RbHfCuSe3 has a 1.2 eV bandgap.

RbH3(SeO3)2 is a wide-gap material. Its bandgap is 4.84 eV.

Rb2Sn2S8 has a bandgap of about 2.16 eV.

Take the bandgap of Pu3S4 to be 0.5 eV.

For PuPt3, the bandgap is zero.

The bandgap of PuGa3 is 0 eV, as it is metallic.